Band gap
- sodium tetrathiostannate: 3.25 eV
- K₂ZnSn₂Se₆: 1.71 eV
- La₂SnSe₅: 1.65 eV
- La₃Sn₅: 0 eV
- K₂Sn₂S₅: 2.36 eV
- niobium-tin (Nb₃Sn): 0 eV